Zr3N4 (I-43d) possesses a band gap of approximately 1.6 eV.

Al5C3N is a semiconductor with a band gap of around 2.2 eV.

How wide is the band gap in CsHgNCl2O3? It's about 3.1 eV.

Eg(Ca6As1.01Sb0.99N2) = 1.5 eV.